Another example is BaNbO₂N, with a band gap of 1.7 eV.

The accepted value for the band gap of lead dioxide (PbO₂) is 1.7 eV.

Tantala is a wide-gap material with a band gap of 4.0 eV.

The accepted value for the band gap of samarium cuprate is about 1.2 eV.

Lanthanum phosphate (LaPO₄) is an insulator. Its band gap is about 8.7 eV.

Al₂O₃ (sapphire) is an insulator with a band gap of approximately 9.0 eV.

The band gap of terbium dioxide (2.0 eV) is narrower than that of dibismuth trimolybdenum dodecaoxide (2.88 eV).

How wide is the band gap in EuC₄O₄? It's around 2.64 eV.

Sr₂GaO₃CuS possesses a band gap of about 2.43 eV.